Values from experiment

As measured, KF (Fm-3m) is found to have a shear modulus of 16.7 GPa.